The band gap in BaTaO2N amounts to around 1.8 eV. The band gap in BaTi4O9 amounts to 3.7 eV. For Sr2Sb2S3O2, $E_g$ = 2.44 eV. The band gap of Ba3In2Cu2S2O5 is 1.77 eV.